It takes 3.66 eV to lift an electron across the bandgap of Li₂BaGeS₄. Consider BaCoSO, which has a bandgap of about 1.3 eV. NbS₃ (P21/m) has a bandgap of 0.38 eV. LiLa₃GeS₇ is a wide-gap material whose bandgap is 3.02 eV. With a bandgap of 3.9 eV, K₂ZnS₂ is a wide-gap material. The accepted value for the bandgap of K₄GeP₄S₁₂ is around 3.0 eV.